The band gap is 1.9 eV for Ga1.04In0.96P2, 0.41 eV for In0.99Ga0.01As, 0.54 eV for In0.82Ga0.18As, 0.58 eV for Ga0.878In0.122As0.113Sb0.887, 1.9 eV for InS and 0.48 eV for In0.93Ga0.07As.